Band gap
- Ce3Cl(SiS4)2: 2.77 eV
- NbS3 (P21/m): 0.38 eV
- P2Pd3S8: 2.12 eV
- Sn2SbS2I3: 1.5 eV